Hg2TeBr3 is characterized by a band gap of 2.03 eV.

The accepted value for the band gap of CsPb2Cl0.93Br4.07 is 3.88 eV.